Magnesium ditantalate (MgTa2O6) possesses a band gap of 4.28 eV. The accepted value for the band gap of Sr2Mg(BO3)2 is 7.21 eV. What is the band gap of CsMg0.25W1.75O6? It is 3.5 eV. What is the band gap of NbMg2? It has none, as it is a metal. The valence and conduction bands of Mg(SbO3)2 are separated by 4.05 eV. The conduction band of dimagnesium germanide lies 0.54 eV above its valence band.